Measured properties

V2O3 (R-3c, nanostructure, 1 nm): Antiferromagnetic ordering (Néel) temperature, at the metal-insulator transition, of V2O2.94N0.06 nanosheets (N on 1 in 50 O sites); N doping lowers it to about 120 K, whereas undoped nanosheets stay close to the bulk value of about 150 K by measurement -> value 120 K
SrTiO3 (Pm-3m, film, 160 nm): Approximate ferroelectric ordering temperature (peak of the out-of-plane dielectric constant) at which SrTiO3, held at -0.95% biaxial (001) strain, goes on cooling from paraelectric to a tetragonal phase polar along [001]. The polar phase's space group was not determined, and unstrained SrTiO3 does not order by measurement -> value 140 K